Values from experiment

Nb2N (P-31m, 298.15 K) | measured | formation enthalpy -255.6 kJ/mol
V2O3 (R-3c, 298 K) | measured | formation enthalpy -1219 kJ/mol
NiZr (Cmcm, 298 K) | measured | formation enthalpy -101 kJ/mol
Nb5Ga3 (I4/mcm, powder) | measured | formation enthalpy -212 kJ/mol